The valence and conduction bands of Ga2Se0.3Te2.7 are separated by 1.15 eV. The bandgap of La2Co2Se2O3 is 1.4 eV.